composition & method & value [cm-1/GPa] \\
\hline
MgF2 (P42/mnm, rutile, 300 K): A1g, dnu/dp & experiment & 6.8 \\
NaFe2As2 (I4/mmm, ThCr2Si2-type tetragonal, 300 K): Eg, T phase & experiment & 5.3 \\
C10H8 (P21/c, 295 K): Pressure coefficient dν/dP of the C-H stretching Raman mode at 3054 cm-1 (ambient); positive = stiffens under hydrostatic pressure; the shift becomes sublinear at higher pressure & experiment & 10.9 \\
SnSb2Te4 (R-3m): A1g(3), linear coefficient & experiment & 2.7 \\
GaN (P63mc): Hydrostatic pressure coefficient of the zone-centre E1(TO) phonon frequency of wurtzite GaN (positive: stiffens under compression) & experiment & 3.94 \\
Sb2S3 (Pnma, powder, 300 K): Linear coefficient, at zero pressure, of the 190.8 cm-1 Ag Raman mode's frequency under hydrostatic pressure (not uniaxial stress); positive means stiffening on compression & experiment & 3.6 \\
Al2CdS4 (I-4): Initial slope with hydrostatic pressure of the highest transverse optical mode of CdAl2S4 (B symmetry, 446.9 cm-1 at zero pressure); positive means the mode stiffens on compression & experiment & 8.7 \\
Al2O3 (R-3c, powder): Pressure slope dω/dP of the highest Raman mode, Eg at 751 cm-1; positive means the frequency rises with pressure & experiment & 4.218 \\